Going from ZnIn2Te4 to NdInO3, the gap rises from 1.4 eV to 4.13 eV. Al0.28In1.72Se3 is characterized by a gap of approximately 2.0 eV. Zn3In2S6's gap is about 2.81 eV. How wide is the gap in LiIn2CuSe4? It's approximately 1.5 eV. Consider CuIn2Se3.5, which has a gap of 1.22 eV.